Experimental results

## ErCrO4 (I41/a, powder, for Er)
Lab-measured results
ordered moment: 5.1 μB

## MnAu2 (I4/mmm, powder, for Mn, 0 K)
Lab-measured results
ordered moment: 3.6 μB

## LaCrO2.72N0.28 (Pnma, for Cr, 10 K)
Lab-measured results
ordered moment: 2.7 μB

## LaCrO3 (Pnma, give or take 0.2, for Cr)
Lab-measured results
ordered moment: 2.8 μB

## CaMn2P2 (P-3m1, give or take 0.5, at a low temperature, by neutron diffraction, on a single crystal, for Mn)
Lab-measured results
ordered moment: 4.2 μB

## NpCo2 (Fd-3m, powder, for Np, 5 K)
Lab-measured results
ordered moment: 0.5 μB

## Cu3(PO4)2 (P-1, for Cu)
Lab-measured results
ordered moment: 0.68 μB

## NdMnGe (Pnma, powder, for Nd, 2 K)
Lab-measured results
ordered moment: 3.3 μB

## CrO6OsSr2 (R-3, give or take 0.3, at 2 K, by neutron diffraction, on a powder, for Os)
Lab-measured results
ordered moment: 0.73 μB

## MnGa4 (Im-3m, at 1.5 K, by neutron powder diffraction, on a polycrystal, for Mn)
Lab-measured results
ordered moment: 0.8 μB

## NpIn3 (Pm-3m, for Np, 4 K)
Lab-measured results
ordered moment: 1.5 μB

## U2AsN2 (P-3m1, for U, 4 K)
Lab-measured results
ordered moment: 1.6 μB

## BaFe2S2.53Se0.46 (Cmcm, for Fe, 6 K)
Lab-measured results
ordered moment: 1.4 μB

## MnPd3 (I4/mmm, give or take 0.2, by neutron diffraction, on a polycrystal, for Mn)
Lab-measured results
ordered moment: 4 μB

## PrCuSi (P63/mmc, powder, for Pr)
Lab-measured results
ordered moment: 1.4 μB

## ScCrO3 (Pnma, at 1.5 K, by neutron diffraction, on a powder, for Cr)
Lab-measured results
ordered moment: 2.7 μB

## Zn0.06Cu1.94V2O7 (C2/c, for Cu, 2.5 K)
Lab-measured results
ordered moment: 0.72 μB

## CeRh3Si2 (Imma, orthorhombic, pseudo-hexagonal, for Ce)
Lab-measured results
ordered moment: 1.2 μB

## NaMnO2 (C2/m, powder, for Mn)
Lab-measured results
ordered moment: 2.9 μB

## BaFeO2F (P63/mmc, powder, 6H hexagonal perovskite, for Fe, 300 K)
Lab-measured results
ordered moment: 3.6 μB

## ZnFe2O4 (Fd-3m, for Fe, 6 K)
Lab-measured results
ordered moment: 3 μB

## CuFeS2 (I-42d, powder, chalcopyrite, tetragonal, for Fe, 300 K)
Lab-measured results
ordered moment: 3.2 μB

## Sm2Sn2O7 (Fd-3m, powder, cubic pyrochlore, for Sm, 0.075 K)
Lab-measured results
ordered moment: 0.25 μB

## FeCu2GeS4 (I-42m, powder, for Fe, 4.2 K)
Lab-measured results
ordered moment: 3.5 μB